CdSe (P63mc, at 800 nm, along c, 295 K) by measurement -> refractive index 2.6607